It takes 0.17 eV to lift an electron across the gap of CaAs₃.

Ca₃Ti₂O₇ is known to have a gap of around 3.94 eV.

CaS (E_g = 4.4 eV) is a wide-gap material.

Take the gap of CaLa₄Ti₄O₁₅ to be 3.79 eV.

CaBi₃ is metallic, so its gap is 0 eV.

How wide is the gap in CaLa₂S₄? It's approximately 2.7 eV.

The conduction band of Ca₃WO₆ lies about 3.6 eV above its valence band.

Consider CaI₂, which has a gap of 6.0 eV.

Ca₂BN₂Cl is a wide-gap material with a gap of 3.99 eV.

How wide is the gap in Na₂Ca₂(CO₃)₃? It's 6.05 eV.